For Ti2AlN, the band gap is zero.

What is the band gap of SrTiN2? It is around 1.63 eV.

Li0.9Zn0.1Ge1.9Ga0.1N3 is a wide-gap material. Its band gap is around 3.72 eV.

Another example is NH4Be2BO3F2, with a band gap of 8.12 eV.

$E_g$(Ca2Si5N8) = 4.96 eV.

Neptunium mononitride (NpN) has a band gap of 0 eV. It is a metal.

For zinc carbodiimide (ZnCN2), $E_g$ = 4.32 eV.

The band gap of Zn0.51Ga0.49N0.49O0.51 is around 2.65 eV.

Copper nitride is a semiconductor whose band gap is 1.75 eV.

Take the band gap of Y3Si5N9O to be around 4.0 eV.